For cesium sodium iron chloride (Cs2NaFeCl6), the energy gap is 2.07 eV. Cs4Cd(BiCl6)2 possesses an energy gap of 3.2 eV. Cs2CdSn3Se8 has an energy gap of approximately 2.16 eV. The conduction band of CsInSe2 lies about 2.81 eV above its valence band.